Mn(SbO₂)₂
Band gap: 2.65 eV

BaMn₂Sb₂
Band gap: 0.41 eV

MnAl₃
Band gap: 0 eV

vanadyl molybdate
Band gap: 1.6 eV

MoC0.5
Band gap: 0 eV

CaMo₆S₈
Band gap: 0 eV